Gap
- B₄NdRh₄: 0 eV
- Rh₂S₃: 0.8 eV
- RhTh: 0 eV
- B₄Rh₄Th: 0 eV